Some typical values of the band gap are 3.17 eV for strontium nickel tungstate, 0 eV for nickel monoarsenide (NiAs), 3.85 eV for Li0.016Ni0.984O, 0 eV for NiSc2, 0.46 eV for zirconium nickel stannide (ZrNiSn), 0 eV for Cu0.8Ni0.2, 0 eV for dinickel silicide (Ni2Si), 0 eV for La2Ni2In, 0 eV for La3Ni4P4O2 and 0 eV for YbNi4P2.